According to lab measurements, Si (Fd-3m, (100) face) has an electron affinity of 3.83 eV. According to lab measurements, AlN (P63mc, film, (0001) face) has an electron affinity of 1.9 eV. According to lab measurements, CaTe (Fm-3m) has an electron affinity of 3.53 eV. According to lab measurements, ZrSe2 (P-3m1, (001) face) has an electron affinity of 5.02 eV.